Values from experiment

In the laboratory, LaBr3 (P63/m, from the absorption and Stokes shift) shows a Ce3+ emission energy of 3.53 eV.
In the laboratory, LaF3 (P-3c1, from the absorption and Stokes shift) shows a Ce3+ emission energy of 4.34 eV.